MoAl2 is a metal, with no band gap.

For Mo3Pt, the band gap is zero.

In2Mo15Se19 has no band gap: it is a metal.

For Ni4Mo, the band gap is zero.

YbMo6Se8 has a band gap of 0 eV. It is a metal.

The accepted value for the band gap of Ca0.95Mn0.05MoO4 is 3.76 eV.